Take the forbidden gap of cerium vanadate to be 1.8 eV.

CeAgSb₂ is a metal ($E_g$ = 0 eV).

CePt₅ has a forbidden gap of 0 eV. It is a metal.

What is the forbidden gap of CeSn₃? It has none, as it is a metal.